NaYbO2
Band gap: 4.5 eV

disodium molybdate (Na2MoO4)
Band gap: 4.57 eV